iron(III) titanate (Fe2TiO5)
Forbidden gap: 2.2 eV

LiCu3TiSe4
Forbidden gap: 1.86 eV

BIT (Bi4Ti3O12)
Forbidden gap: 3.1 eV

Ca3Ti2O7
Forbidden gap: 3.94 eV

Cu3TiO4
Forbidden gap: 2.15 eV

Gd2Ti2S2O5
Forbidden gap: 1.88 eV